It takes approximately 2.36 eV to lift an electron across the band gap of EuCu₂SiS₄.

The band gap in Ba₂As₂S₅ amounts to 2.02 eV.

SnSe0.67S0.3I0.03 is characterized by a band gap of around 0.97 eV.

What is the band gap of KCu₄S₃? It has none, as it is a metal.